Band gap
- Na0.75Cu0.25In5S8: 1.85 eV
- RuS1.96: 1.38 eV